Experimental results

## Bi2Se3O9 (P21/c, 293 K)
Experimental results
unit cell: 15.25 Å³ per atom

## KMnF4 (P21/c, powder, 19.1 K)
Experimental results
unit cell: c = 7.683 Å

## ZnFe4CoO8 (Fd-3m)
Experimental results
unit cell: a = 8.407 Å

## LiMn2O4 (Fd-3m, powder)
Experimental results
unit cell: a = 8.243 Å

## Sr3Al2Si2 (Immm)
Experimental results
unit cell: a = 4.07 Å, b = 4.825 Å, c = 18.991 Å, 26.64 Å³ per atom

## V0.9Ti0.1O2 (P21/c)
Experimental results
unit cell: a = 5.791 Å, b = 4.532 Å, c = 5.375 Å

## Ta2NiS5 (Cmcm, orthorhombic)
Experimental results
unit cell: a = 3.415 Å, b = 12.146 Å, c = 15.097 Å

## K2Ga2As3 (P21/c)
Experimental results
unit cell: 25.95 Å³ per atom

## DyAl2 (Fd-3m, powder)
Experimental results
unit cell: a = 7.84 Å

## Ni3Sn2S2 (R-3m)
Experimental results
unit cell: a = 5.459 Å, c = 13.169 Å, 16.19 Å³ per atom

## U2O5 (Pnma)
Experimental results
unit cell: a = 6.849 Å, b = 8.274 Å, c = 31.706 Å, 16.04 Å³ per atom

## I2O5 (P21/c)
Experimental results
unit cell: a = 11.036 Å, b = 5.063 Å, c = 8.135 Å

## Ca2Pt3O8 (R-3m)
Experimental results
unit cell: a = 6.196 Å, c = 15.404 Å, 13.13 Å³ per atom

## Gd3S4 (I-43d, polycrystal, 295 K)
Experimental results
unit cell: a = 8.37 Å

## DyB2C2 (P4/mbm)
Experimental results
unit cell: a = 5.342 Å, c = 3.542 Å, 10.11 Å³ per atom

## Co2TiGa (Fm-3m)
Experimental results
unit cell: a = 5.85 Å